Take the band gap of HgEuSnS4 to be around 2.14 eV. Cd0.277Hg0.723Te has a band gap of 0.2 eV.